YGa₂ is a metallic conductor, and has no bandgap. Consider LiBa₂GaS₄, which has a bandgap of about 3.54 eV. Ge0.969Ga0.026Mo0.005O2 exhibits a bandgap of approximately 4.6 eV. GaNb₄S₈ possesses a bandgap of approximately 0.13 eV. PuGa₃ has a bandgap of 0 eV. It is a metal. In0.93Ga0.07As is a narrow-gap material whose bandgap is around 0.48 eV. ThGa₂ is a metal, with no bandgap. The bandgap of FeGa2.634Al0.366 is 0.4 eV. Going from nickel thiogallate (NiGa₂S₄) to BaGa₂SiS₆, the bandgap rises from 1.5 eV to 3.75 eV.